Cu₆Ge₆O₁₈
Band gap: 3.47 eV

Rb₃Cu₈Se₆
Band gap: 0 eV

Eu₂CuO₄
Band gap: 1.7 eV

KCu₃S₂
Band gap: 1.46 eV